Task: give the experimental result for Fe2B4Mo (Immm).
Answer: unit cell a = 2.98 Å, b = 3.13 Å, c = 12.7 Å, 8.5 Å³ per atom

Q: What unit cell has been measured for FeMn1.9O4 (Fd-3m)?
A: a = 8.52 Å.

Task: give the experimental result for Fe2VAl0.94 (Fm-3m, 50 K).
Answer: unit cell a = 5.75 Å

Q: What unit cell has been measured for Y2MnCrO6 (Pnma, 295 K)?
A: b = 7.48 Å.

Q: What unit cell has been measured for AcCl3 (P63/m)?
A: a = 7.63 Å, c = 4.56 Å, 28.7 Å³ per atom.

Task: give the experimental result for GdVO3 (Pnma).
Answer: unit cell b = 7.64 Å

Task: give the experimental result for Pr2Re3Si5 (P4/mnc, powder, tetragonal U2Mn3Si5-type, 300 K).
Answer: unit cell a = 10.99 Å, c = 5.69 Å

Task: give the experimental result for LiCdCrF6 (P-31c, powder).
Answer: unit cell a = 5.08 Å, c = 9.49 Å

Q: What unit cell has been measured for C11H15Co (P21/c, 150 K)?
A: 8.9 Å³ per atom.

Task: give the experimental result for Rb6Ta4S25 (C2/c, 200 K).
Answer: unit cell a = 36.94 Å, b = 8.1 Å, c = 12.64 Å

Q: What unit cell has been measured for AlAgS2 (P3m1)?
A: a = 3.5 Å, c = 6.84 Å, 18.1 Å³ per atom.

Q: What unit cell has been measured for ZrW2 (Fd-3m)?
A: a = 7.63 Å, 18.5 Å³ per atom.

Task: give the experimental result for H4C5NClO2 (P21/c, 90 K).
Answer: unit cell 11.1 Å³ per atom

Q: What unit cell has been measured for NdVO3 (Pnma)?
A: c = 5.45 Å.

Task: give the experimental result for CdH6C6INO3 (P-1, 296 K).
Answer: unit cell 13.1 Å³ per atom

Task: give the experimental result for Fe2NiGa (F-43m, polycrystal, 298 K).
Answer: unit cell a = 5.8 Å